FeP₂ has a gap of around 0.37 eV.

InAs0.76P0.24 is known to have a gap of around 0.61 eV.